BaCu3GaS4
Band-gap energy: 2.2 eV

CuTeI
Band-gap energy: 1.4 eV

copper cadmium germanium sulfide (Cu2CdGeS4)
Band-gap energy: 2.05 eV

BaCu13
Band-gap energy: 0 eV